LaN5Si3 (P212121) | experimental | Ce3+ Stokes shift 0.55 eV